Band gap
- Co(IO₃)₂: 3.7 eV
- Sn₃O₄: 2.9 eV
- Li₂GeTeO₆: 4.65 eV
- LaOCuSe: 2.8 eV